For Cs₂Au₂I₆, E_g = 1.31 eV. The conduction band of CsNdNb₂O₇ lies approximately 3.64 eV above its valence band. What is the bandgap of cesium sodium iron chloride (Cs₂NaFeCl₆)? It is around 2.07 eV. For Cs₂TeBr₄I₂, E_g = 1.73 eV. Consider CsCe₂CuSe₄, which has a bandgap of around 1.55 eV. With a bandgap of approximately 8.5 eV, cesium magnesium chloride (CsMgCl₃) is an insulator.